| composition | linear thermal expansion coefficient [10⁻⁶/K], experimental |
|---|---|
| Mo0.9903W0.0097 (Im-3m, 298 to 373 K) | 4.9 |
| Gd3Ga5O12 (Ia-3d, 295 K) | 7.5 |
| Al0.59Sc0.41N (P63mc, in the basal plane, 298 to 673 K) | 4.29 |
| InAs (F-43m, 300 K) | 4.7 |
| Zr2SC (P63/mmc, polycrystal, along c, 295 to 873 K) | 8.04 |
| Cr7C3 (Pnma, 290 to 1070 K) | 10 |
| CsCl (Pm-3m, 295 K) | 46.3 |
| Fe2N0.658C0.262 (P-31m, in the basal plane, 295 to 573 K) | 18.7 |
| Lu2Sn2O7 (Fd-3m, powder, 298 to 1273 K) | 8.97 |
| KF (Fm-3m, 300 K) | 34.8 |
| P (Cmce, powder, along c, 300 to 706 K) | 6.5 |
| KBr (Fm-3m, 300 K) | 38.7 |
| MgSiN2 (Pna21, powder, along a, 300 K) | 3.7 |
| C6H14N4O6 (Pnma, along a, 295 K) | 14 |
| LaNbO4 (C2/c, polycrystal, 100% dense, 323 to 773 K) | 16 |
| Gd2Zr2O7 (Fm-3m, 98.25% dense, 295 to 1473 K) | 10.45 |
| Ti4AlN3 (P63/mmc, along c, 298 to 1370 K) | 8.8 |
| Al2SiO5 (Pnnm, powder, along b, 273 K) | 8.6 |
| Hf2InC (P63/mmc, powder, in the basal plane, 298 to 1073 K) | 7.2 |
| BaCN2 (I4/mcm, tetragonal, in the basal plane, 290 K) | 15 |
| BaFe0.9In0.1O2.62 (Pm-3m, 298 to 573 K) | 11.3 |
| Ca0.001Pb0.999CO3 (Pnma, 300 to 489 K) | 31 |
| LaCO3F (P-62c, powder, hexagonal bastnäsite, in the basal plane, 298 K) | 17.3 |
| LiGaS2 (Pna21, powder, along a, 303 to 723 K) | 8.13 |
| EuZn2P2 (P-3m1, powder, 300 K) | 11.7 |
| V2Cu2O7 (C2/c, along a, 295 to 723 K) | -26.7 |
| Dy (P63/mmc, polycrystal, 295 K) | 9.9 |
| YGa2.997Cr0.003B4O12 (R32, doped, huntite, 300 to 1073 K) | 6.5 |
| Hf2SeC (P63/mmc, polycrystal, along c, 295 to 873 K) | 10.18 |
| Fe2SiO4 (Pnma, 298 K) | 8.7 |
| PbIn6Te10 (P3221, along c, 298 to 723 K) | 6.44 |
| Ga2O3 (C2/m, along a, 300 to 700 K) | 1.54 |